GaFeO3 (Pna21, powder, along b, 296 to 1368 K) by measurement -> linear thermal expansion coefficient 9.56 10⁻⁶/K
TiZrF6.5 (Pm-3m, powder, F-excess cubic ReO3-type, cation-disordered, 300 to 623 K) by measurement -> linear thermal expansion coefficient 0.22 10⁻⁶/K
Ti (P63/mmc, polycrystal, in the basal plane, 300 K) by measurement -> linear thermal expansion coefficient 9.37 10⁻⁶/K
CsPbI3 (Pnma, powder, delta (room-temperature polymorph), 298 to 609 K) by measurement -> linear thermal expansion coefficient 44 10⁻⁶/K
MgCr2O4 (Fd-3m, 295 K) by measurement -> linear thermal expansion coefficient 5.5 10⁻⁶/K
V3Si (Pm-3n, 295 K) by measurement -> linear thermal expansion coefficient 7.5 10⁻⁶/K
C (Fd-3m, 300 K) by measurement -> linear thermal expansion coefficient 1.05 10⁻⁶/K
Ta2AlC (P63/mmc, polycrystal, 298 to 1473 K) by measurement -> linear thermal expansion coefficient 7.2 10⁻⁶/K
PbWO4 (I41/a, along c, 298 to 1173 K) by measurement -> linear thermal expansion coefficient 29.5 10⁻⁶/K
KGd(WO4)2 (C2/c, powder, along a, 298 to 773 K) by measurement -> linear thermal expansion coefficient 13.6 10⁻⁶/K
B6As (R-3m, powder, in the basal plane, 298 to 1280 K) by measurement -> linear thermal expansion coefficient 5 10⁻⁶/K
BN (P63/mmc, powder, hexagonal layered (h-BN), along c, 295 to 1263 K) by measurement -> linear thermal expansion coefficient 34 10⁻⁶/K
Mo (Im-3m, polycrystal, 298 to 373 K) by measurement -> linear thermal expansion coefficient 5.2 10⁻⁶/K
Cr2AlC (P63/mmc, powder, in the basal plane, 298 to 1073 K) by measurement -> linear thermal expansion coefficient 12.8 10⁻⁶/K
UNiAl (P-62m, along c, 300 K) by measurement -> linear thermal expansion coefficient 5.5 10⁻⁶/K
Cd (P63/mmc, powder, along c, 298 to 569 K) by measurement -> linear thermal expansion coefficient 43.4 10⁻⁶/K